For Ga1.2In0.8O3, the band gap is 3.82 eV.

Consider Bi12TiO20, which has a band gap of 3.1 eV.

The valence and conduction bands of CsPbCO3F are separated by around 4.15 eV.

BaNb2P2O11 is characterized by a band gap of about 3.55 eV.

The band gap of Cs2WO1.3Cl4.7 (1.35 eV) is narrower than that of Sr2Ni0.4Zn0.6TeO6 (3.86 eV).

For Ag2Ta4O11, the band gap is 3.9 eV.

RbIO3's band gap is 4.0 eV.

Consider LiH3(SeO3)2, which has a band gap of about 4.9 eV.

For V5O9, $E_g$ = 0.2 eV.